The band gap is 1.6 eV for lanthanum rhodium oxide (LaRhO3), 2.69 eV for ZnBi12O20, 2.6 eV for yttrium orthoferrite, 4.73 eV for europium orthoniobate, 2.4 eV for BiZn2VO6, 4.93 eV for gadolinium orthoniobate (GdNbO4), 8.7 eV for Mg3Al2Si3O12, 2.06 eV for strontium iron niobate (Sr2FeNbO6), 2.15 eV for LiVCuO4 and 4.09 eV for KLaTiO4.